Table 4. Band-gap energy of some solids
Material	$E_g$ (eV)
germanium monoarsenide (GeAs)	0.8
ZrGeTe₄	0.5
UPt₂Ge₂	0
CsTaGeS₅	1.99
Eu₂MnGe₂S₆O	2.34
germanium monosulfide (GeS)	1.65